Band gap
- LaMg6Ga6S16: 3.0 eV
- LiGaSiS4: 4.11 eV
- Ga0.85In0.15Se: 1.89 eV
- Y3GaO6: 5.49 eV
- GaSe: 2.05 eV
- Zn0.25Mn0.75Ga2Se4: 2.52 eV
- Zn0.07Ga0.93N0.93O0.07: 2.89 eV
- Ga1.8In0.2O3: 4.36 eV
- BaCu3GaS4: 2.2 eV
- HgGa2Se4: 1.95 eV